Laboratory data

According to lab measurements, Na3BiH8O7 (P-1) has a unit cell of 10.13 Å³ per atom. In the laboratory, La2Si2O7 (P41) shows a unit cell of a = 6.838 Å, c = 24.736 Å.